URhSi is metallic, so its band gap is 0 eV. The band gap of BaPtSi₃ is 0 eV, as it is metallic. Cu2.10Zn1.02Ge0.77Si0.20Se4 exhibits a band gap of 1.41 eV. For Pt₂Si₂Y, the band gap is zero.